Experiments find that BaCo2Ru4O11 (P63/mmc, powder, hexagonal R-type ferrite structure, 300 K) has a unit cell of a = 5.841 Å, c = 13.488 Å.
Experiment gives Tb3In5S12 (P21/m) a unit cell of 22.64 Å³ per atom.
Experiments find that CaAl2SiO6 (C2/c) has a unit cell of c = 5.279 Å.
Experiment gives NpNi2 (Fd-3m) a unit cell of a = 7.098 Å, 14.90 Å³ per atom.
Experiments find that Na3BS3 (C2/c) has a unit cell of 20.90 Å³ per atom.
Experiments find that K2TaCuSe4 (Fddd, 293 K) has a unit cell of a = 5.735 Å, b = 13.481 Å, c = 23.941 Å, 28.92 Å³ per atom.
Experiments find that Sn3P2O8 (P21/c) has a unit cell of 16.85 Å³ per atom.
Experiment gives TbAl2Ge2 (P-3m1, powder) a unit cell of a = 4.238 Å, c = 6.661 Å.
Experiment gives RbNa5Be8O11 (P-1) a unit cell of 10.89 Å³ per atom.
Experiments find that InH6C2SeBr3 (Pnma, 120 K) has a unit cell of a = 13.449 Å, b = 10.233 Å, c = 6.787 Å, 17.96 Å³ per atom.
Experiments find that CrTe0.95Sb0.05 (P63/mmc) has a unit cell of a = 3.982 Å, c = 6.177 Å.
Experiment gives NdSF (P4/nmm, 293 K) a unit cell of a = 3.939 Å, c = 6.916 Å.